Ca5Ga2Sb6 exhibits a band gap of approximately 0.43 eV.

The band gap of yttrium dicarbide (YC2) is 0 eV, as it is metallic.

SiC (α) has a band gap of 3.0 eV.

It takes 7.5 eV to lift an electron across the band gap of dilithium carbonate (Li2CO3).

Tetraboron carbide exhibits a band gap of 2.09 eV.

C24H66N6O3Bi3I17's band gap is 1.59 eV.

How wide is the band gap in C22H14 (P-1)? It's about 1.78 eV.

C16H22Br6F2N2Sn is a semiconductor whose band gap is approximately 2.58 eV.

The band gap in CF0.5 amounts to 2.2 eV.

AgH3C4IN ($E_g$ = 2.92 eV) is a semiconductor.